Laboratory data

- PrNi2 (Fd-3m): Fraction x of Pr sites that are spontaneously vacant in single-phase Pr(1-x)Ni2; the Pr vacancies order on the 4a site (about 10% occupied) of a doubled F-43m supercell of the C15 Laves structure: value (lab-measured) 0.056 vacancies per Pr site